Table 8. Band gap of some solids
Material	$E_g$ (eV)
La2CrO6	2.39
As2O3	4.0
LaAlO3	5.6
Ca3Fe2Cl2O5	2.08
Cs2HgSe2(H2O)2	2.4
La4Se3O4	1.89
Pr2TeO6	3.7
Pb3Nb4O13	2.95
HoCrO3	3.29
In2O3(ZnO)3	2.6